The bandgap is 0 eV for AuZn3 and 3.02 eV for ZnGa2GeN4.